Table 3. Bandgap of some solids
Material	$E_g$ (eV)
Cs₂Hg₆S₇	1.63
In0.4Ga1.6HgSe4	1.99
Tl₂Hg₃Te₄	0.9
HgI₂ (tetragonal)	2.13
HgCl₂	4.4
In1.2Ga0.8HgSe4	1.79
KHgSb	0.2
Hg₄BiS₂Cl₅	2.52
HgO	2.2
Hg₂GeSe₄	1.17